Ni5Zr
Band-gap energy: 0 eV

NiAg2O2
Band-gap energy: 0 eV

TiNi2Sn
Band-gap energy: 0 eV

Ni3TeO6
Band-gap energy: 2.6 eV

NiSi
Band-gap energy: 0 eV

NiPS3
Band-gap energy: 1.6 eV

EuNi2P4
Band-gap energy: 0 eV

CeNi5
Band-gap energy: 0 eV

Ni2P
Band-gap energy: 0 eV

NdNiO3
Band-gap energy: 0.2 eV